Band gap
- ReSi1.75: 0.15 eV
- Cd4SiSe6: 1.95 eV
- OsSi2: 1.4 eV
- LiSi2N3: 6.4 eV